Experimental results

Q: What unit cell has been measured for K2Hf3OF12 (R-3m, 293 K)?
A: a = 7.649 Å, c = 28.802 Å, 13.51 Å³ per atom.

Q: What unit cell has been measured for Fe2Mo (P63/mmc, powder)?
A: a = 4.73 Å, c = 7.76 Å.

Task: give the experimental result for Ca2CdAs2 (Cmc21).
Answer: unit cell a = 4.316 Å, b = 16.506 Å, c = 7.142 Å

Q: What unit cell has been measured for C12H16NiS8 (P1, 293 K)?
A: 12.28 Å³ per atom.